For Ca0.999Eu0.001MgSi2O6, Eg = 7.9 eV. The accepted value for the band gap of SrMg3SiN4 is 3.9 eV. Ir3Si5Y2 is a metal (Eg = 0 eV). It takes 2.47 eV to lift an electron across the band gap of Li2BaSiSe4. Er2Fe3Si5 has no band gap: it is a metal. RuSiTa is a metal (Eg = 0 eV).